The valence and conduction bands of zinc gallium selenide are separated by approximately 2.2 eV.

With an energy gap of about 2.88 eV, BaGa2SiSe6 is a semiconductor.

Lithium gallium oxide possesses an energy gap of about 5.6 eV.

GaTe0.65Se0.35 is characterized by an energy gap of 1.8 eV.

The conduction band of SrGa2Te4 lies about 0.93 eV above its valence band.

The energy gap of Gd3Ga3Al2O12 is 5.96 eV.